Lithium orthothiogermanate has a band gap of approximately 4.13 eV.

Another example is gadolinium orthochromite, with a band gap of around 3.21 eV.

Gadolinium (Gd) has no band gap: it is a metal.

For Gd2SnSe5, the band gap is about 1.7 eV.

What is the band gap of gadolinium gallium garnet? It is 5.7 eV.

Eg(Gd2InSbO7) = 2.9 eV.